Some typical values of the band gap are 0 eV for AuTh2, 0 eV for Au2Bi, 0 eV for AuSn2, 0 eV for AuIn, 0 eV for EuAuIn and 0 eV for UAu2In.